Table 9. Band gap of some solids
Material	E_g (eV)
zinc hydroxide fluoride	3.6
NH4H2PO4	6.8
InOOH	3.7
titanium(II) hydride	0
H2	15.0
C14H8S2	3.25